AlRu has a gap of 0 eV. It is a metal. What is the gap of Al₂Se₃? It is 3.1 eV. The gap of LaAlGe is 0 eV, as it is metallic. V₅Al₈ is a metallic conductor, and has no gap.